| formula | value [J/m2], experimental |
|---|---|
| TiO2 (P42/mnm, powder): Surface enthalpy of rutile TiO2: slope of excess enthalpy over the bulk against surface area (positive means the surface costs energy), averaged over the faces of a nanocrystalline powder rather than for one face, with adsorbed water subtracted as bulk liquid; uncertainty 0.2 J/m2 | 2.2 |
| Ni (Fm-3m, surface): surface energy of solid metal, experimental column | 2.08 |
| ZrO2 (P42/nmc, powder): Surface enthalpy of the bare (anhydrous) surface of tetragonal ZrO2, averaged over the faces of a powder and corrected for adsorbed water, uncertainty 0.04 J/m2; positive means that making surface costs energy | 1.23 |
| ZnS (P63mc, nanostructure): Surface energy of wurtzite ZnS from calorimetry: excess enthalpy of nanoparticles over the bulk per unit area (positive means the surface costs energy), averaged over all exposed faces, with ethylene glycol adsorbed rather than bare; uncertainty 0.32 J/m2 | 0.99 |
| TiO2 (P42/mnm, nanostructure): Surface enthalpy of rutile TiO2: excess enthalpy over the bulk per unit area (positive means the surface costs energy), averaged over the faces exposed by nanorods rather than for one face, with bound water accounted for; uncertainty 0.07 J/m2 | 2.22 |
| SnO2 (P42/mnm, nanostructure): Surface energy of the anhydrous (bare) surface at room temperature, averaged over the faces that nanoparticles expose and not for a single face; positive is the excess over the bulk per unit area | 1.2 |
| SnO2 (P42/mnm, nanostructure): Surface enthalpy of the anhydrous (bare) surface, averaged over the faces that nanoparticles expose and not for a single face; positive is the excess over the bulk per unit area | 1.72 |